Table 3. Gap of some solids
Material	$E_g$ (eV)
Ce3I(SiS4)2	2.92
RbEuAsS3	2.0
BiCuSO	1.07
CeYbS3	1.3
Cs2Sn2S6	2.44
Ti3S	0